{"formula": "KBiS2 (R-3m, powder, 295 K): Band gap of KBiS2 with K and Bi disordered over the shared cation sites (alpha phase, rock salt, Fm-3m). Disorder narrows the gap, from 1.55 eV in the layered ordered R-3m phase to this value", "source": "measured", "value [eV]": 1.23}
{"formula": "GaAs (F-43m, film): Allowed direct gap (valence-band top to the Gamma-derived conduction state, above the minimum gap) of the (GaAs)4/(AlAs)4 (001) superlattice (n = 4)", "source": "measured", "value [eV]": 2.19}
{"formula": "LiIO3 (P63): Activation enthalpy of Li+ conduction along c in alpha-LiIO3 between 290.5 and 519 K, which the authors ascribe to hopping by way of Li vacancies; a transport barrier, not a vacancy formation energy", "source": "measured", "value [eV]": 0.23}
{"formula": "AlGa2N3 (P63mc, film, 10 K): Photoluminescence peak energy at 10 K in Mg-doped Al0.30Ga0.70N, assigned to an electron bound at the triply charged nitrogen vacancy (a deep donor below the conduction band) recombining with a neutral Mg acceptor; an emission energy lying below the band gap, not a change of the gap", "source": "measured", "value [eV]": 3.24}
{"formula": "CuI (F-43m, film, 300 K): Bowing parameter b of the lowest (E0) exciton transition at the band gap of zincblende CuBrxI1-x, x from 0 to 1, at room temperature, with E0(x) = x E0(CuBr) + (1-x) E0(CuI) - b x(1-x); positive b means the alloy lies below the straight line between CuI and CuBr", "source": "measured", "value [eV]": 0.5}
{"formula": "NaCl (Fm-3m): Photon energy of the upper absorption band that dilute iodide on Cl sites adds to NaCl, assigned as the spin-orbit partner of the 6.90 eV exciton localized at an I- ion (absolute peak position, not a shift or a band gap)", "source": "measured", "value [eV]": 7.6}
{"formula": "TiO2 (I41/amd, powder): Band gap of rutile TiO2 from an indirect-transition Tauc plot, against 3.25 eV for anatase measured the same way; the change from anatase to rutile lowers the gap by 0.22 eV", "source": "measured", "value [eV]": 3.03}
{"formula": "InP (P63mc, nanostructure): Effective hydrostatic deformation potential of the band gap (A transition) of wurtzite InP, the gap change per unit relative volume change, derived from the measured room-temperature pressure shift of the photoluminescence; negative means the gap widens as the volume shrinks (uncertainty 0.04 eV)", "source": "measured", "value [eV]": -6.12}
{"formula": "SiC (P63mc, 4-layer polytype, 2 K): Photon energy of the sharp sub-gap luminescence line that appears on doping 4H-SiC with about 1e16 Nb per cm3, at 2 K; assigned to an exciton bound to Nb on a Si site paired with a carbon vacancy, not to isolated substitutional Nb", "source": "measured", "value [eV]": 1.3825}
{"formula": "CsI (Pm-3m, 9 K): Band gap at a hydrostatic pressure of 80 bar (practically zero pressure) and 9 K, the starting value of a pressure run to 6 kbar, from the n=2 and n=3 exciton lines", "source": "measured", "value [eV]": 6.139}
{"formula": "Al2O3 (R-3c, powder): Energy above the Cr3+ ground state of the lowest spin-allowed d-d band (4A2 to 4T2, band maximum, about the crystal-field splitting 10Dq) inside the gap of Al2O3 with 2.16 wt% Cr", "source": "measured", "value [eV]": 2.25}
{"formula": "BaZrO3 (Pm-3m, film): Lowest effective activation energy of in-plane proton conduction in 20% Y-doped BaZrO3 under tensile biaxial (001) strain; it falls from 0.44 eV when relaxed to 0.42-0.39 eV as tensile strain rises to +0.7%", "source": "measured", "value [eV]": 0.39}